Tm2Fe3Si5 is metallic, so its band gap is 0 eV.

Li2In2SiSe6 ($E_g$ = 2.54 eV) is a semiconductor.

Al2(FeSi)3 ($E_g$ = 0.18 eV) is a narrow-gap material.

The band gap of CeRuSi is 0 eV, as it is metallic.

What is the band gap of Ba1.9Eu0.1MgSi2O7? It is 6.89 eV.

Bismuth silicon oxide has a band gap of 3.25 eV.